SnBi2S4 has a gap of approximately 0.54 eV. La3Sn5 is metallic, so its gap is 0 eV. SnMo6S6Se2 is a metal (Eg = 0 eV). SnS1.25Se0.75 has a gap of about 1.71 eV.